CuPS₃ is a semiconductor whose band gap is 2.2 eV.

Going from europium sulfide to GaS0.37Se0.63, the band gap rises from 1.65 eV to 2.24 eV.

Another example is TlTaS₃, with a band gap of about 0.78 eV.